{"formula": "Ti0.9Mg0.1O2 (I41/amd, nanostructure, UV-vis absorption, 295 K)", "source": "measured", "band gap [eV]": 3.1}
{"formula": "Cd0.325Zn0.675Se (F-43m, zincblende, spectroscopic ellipsometry, 300 K)", "source": "measured", "band gap [eV]": 2.25}
{"formula": "KI (Fm-3m, film, rocksalt, UV transmission (optical density))", "source": "measured", "band gap [eV]": 6.12}
{"formula": "GaN (P63mc, film, wurtzite, spectroscopic ellipsometry)", "source": "measured", "band gap [eV]": 3.45}
{"formula": "Ti0.995Gd0.005O2 (I41/amd, nanostructure, UV-vis)", "source": "measured", "band gap [eV]": 3.23}
{"formula": "BaHfN2 (P4/nmm, polycrystal, optical absorption edge (diffuse reflectance))", "source": "measured", "band gap [eV]": 2.17}
{"formula": "In2Se3 (R3m, alpha (3R), rhombohedral layered, scanning tunnelling spectroscopy, 300 K)", "source": "measured", "band gap [eV]": 1.25}
{"formula": "BaHf0.365Zr0.635S3 (Pnma, diffuse reflectance)", "source": "measured", "band gap [eV]": 1.89}
{"formula": "CsAu (Pm-3m, film, photoemission yield and energy distribution)", "source": "measured", "band gap [eV]": 2.6}
{"formula": "Ga2O3 (R-3c, film, UV-vis transmittance)", "source": "measured", "band gap [eV]": 5.04}
{"formula": "SbO2 (Pna21, powder, UV-vis absorption at room temperature)", "source": "measured", "band gap [eV]": 3.26}
{"formula": "ZnAl0.9Ga1.1O4 (Fd-3m, film, spectroscopic ellipsometry)", "source": "measured", "band gap [eV]": 5.45}
{"formula": "CrCl3 (R-3, monolayer, 2D monolayer of edge-sharing CrCl6 octahedra, scanning tunnelling spectroscopy, 4.3 K)", "source": "measured", "band gap [eV]": 2.68}
{"formula": "Ag2GeS3 (Cmc21, powder, UV-vis diffuse reflectance)", "source": "measured", "band gap [eV]": 2.04}
{"formula": "In0.179Ga0.821N (P63mc, 49 nm, spectroscopic ellipsometry, 295 K)", "source": "measured", "band gap [eV]": 2.81}
{"formula": "CaMoO4 (I41/a, powder, tetragonal scheelite, UV-vis diffuse reflectance)", "source": "measured", "band gap [eV]": 3.79}
{"formula": "GaAs (F-43m, film, zincblende, photoluminescence, 300 K)", "source": "measured", "band gap [eV]": 1.41}
{"formula": "KAgPSe3 (P21/c, powder, diffuse reflectance, 295 K)", "source": "measured", "band gap [eV]": 2.39}
{"formula": "Zn0.9189Cd0.0811Te (F-43m, film, optical absorption edge)", "source": "measured", "band gap [eV]": 2.22}
{"formula": "Ga1.962Cu0.038O3 (C2/m, film, UV-vis absorption)", "source": "measured", "band gap [eV]": 4.83}
{"formula": "AgGaSe2 (I-42d, polycrystal, photoluminescence: free exciton at 1.813 eV plus a 20 meV binding energy from the literature, 10 K)", "source": "measured", "band gap [eV]": 1.83}
{"formula": "Ge2Sb2Te4Se (R-3m, FTIR reflectance and ellipsometry)", "source": "measured", "band gap [eV]": 0.59}
{"formula": "SrTaO2N (I4/mcm)", "source": "measured", "band gap [eV]": 2.11}
{"formula": "CuIn0.75Al0.25Se2 (I-42d, optical transmission)", "source": "measured", "band gap [eV]": 1.2}
{"formula": "Mg3CdTe4 (F-43m)", "source": "measured", "band gap [eV]": 2.8}
{"formula": "Bi2Te3 (R-3m, film, 10 layers, rhombohedral tetradymite, ARPES (He I, 300 K)", "source": "measured", "band gap [eV]": 0.14}
{"formula": "K0.11H0.15MnO2.05 (I4/m, nanostructure, UV-visible absorption)", "source": "measured", "band gap [eV]": 1.32}
{"formula": "Zn(InS2)2 (Fd-3m, powder, UV-vis absorption edge)", "source": "measured", "band gap [eV]": 2.0}
{"formula": "BaZn2As2 (I4/mmm, ceramic, tetragonal ThCr2Si2-type (beta), four-probe dc conductivity)", "source": "measured", "band gap [eV]": 0.23}
{"formula": "Li4Ti5O12 (Fd-3m, spectroscopic ellipsometry, 295 K)", "source": "measured", "band gap [eV]": 3.14}
{"formula": "FeZnMo3O8 (P63mc, polar hexagonal A2Mo3O8 (kamiokite type), Fe on octahedral site, Zn on tetrahedral site, optical transmittance)", "source": "measured", "band gap [eV]": 1.2}
{"formula": "CuGa0.983Sn0.017S2 (I-42d, film, optical absorption)", "source": "measured", "band gap [eV]": 2.33}